What is the bandgap of Rh4Sc5Si10? It has none, as it is a metal. GdRh3C has no bandgap: it is a metal.